The valence and conduction bands of In4S5 are separated by approximately 0.9 eV.

Nd2S3 ($E_g$ = 2.65 eV) is a semiconductor.

SnS1.7Se0.3's band gap is 1.87 eV.

Cd(LuS2)2 has a 2.5 eV band gap.